Some typical values of the band gap are 2.72 eV for CsPbBr0.9Cl2.1 and 0.7 eV for BiTeCl.